Measured properties

EuNiGe3 (I4mm, of the Eu moments, by susceptibility and heat capacity, on a single crystal, for Eu) by measurement -> Néel temperature 13.2 K
CoF4Rb2 (I4/mmm, from the magnetic properties) by measurement -> Néel temperature 101 K
FeHO2 (Pnma, by SQUID magnetometry, on several aligned single crystals) by measurement -> Néel temperature 393 K
CePt3B (P4mm, by magnetic susceptibility, on a polycrystal) by measurement -> Néel temperature 7.8 K